Take the band gap of PbBiO₂Cl to be 2.55 eV.

With a band gap of 2.8 eV, Bi₃O₄Cl is a semiconductor.

The band gap of AgBiTe₂ is 0.3 eV.

AgPbBiTe₃ is a narrow-gap material whose band gap is about 0.28 eV.

Ba2As1.25Bi0.75Se5 exhibits a band gap of about 1.37 eV.

Bi₂YO₄Cl is known to have a band gap of 2.5 eV.

The valence and conduction bands of BiI₃ are separated by approximately 1.7 eV.

For BiSbYO₄Cl, $E_g$ = 2.35 eV.

GeSbBiTe₄'s band gap is 0.2 eV.

BiNa is a metallic conductor, and has no band gap.